AgFeSe₂
Band gap: 0.23 eV

bismuth iron chromium oxide
Band gap: 1.5 eV

LaFe0.5Mo0.5O3
Band gap: 2.03 eV

SrCsFe₄As₄
Band gap: 0 eV

La₄FeSb₂S₁₀
Band gap: 1.0 eV

EuFe₂P₂
Band gap: 0 eV

diiron boride
Band gap: 0 eV

Cs₂FeAgCl₆
Band gap: 1.55 eV

Fe1.4Ga0.6O3
Band gap: 2.46 eV

Ca₂FeClO₃
Band gap: 2.19 eV